For LiNb0.75Ta0.25O3, the band gap is about 4.1 eV. The valence and conduction bands of LiBa₂GaS₄ are separated by about 3.54 eV. LiBi₄Nb₃O₁₄ possesses a band gap of 3.0 eV. Take the band gap of Li₂BaSnSe₄ to be 2.18 eV. Li₂RuO₃ has a 0.11 eV band gap. Li₅GaSe₄ exhibits a band gap of 3.2 eV. The band gap in Li₂IrO₃ amounts to approximately 0.34 eV. Another example is Li₂MgGeO₄, with a band gap of 5.47 eV. Li₂HgGeSe₄ is characterized by a band gap of 2.27 eV. Li₂Ti₆O₁₃ has a band gap of 3.52 eV.